The band gap is 3.18 eV for Ba2ZnS3, 2.92 eV for Ce3I(SiS4)2, 1.2 eV for RuAsS, 1.6 eV for NiPS3, 1.65 eV for Zr0.8Ti0.2S3, 0 eV for TlV6S8, 0.24 eV for PuS, 1.83 eV for ZnSc2S2.8Se1.2, 2.3 eV for Tl2GeS3 and 2.53 eV for SmSF.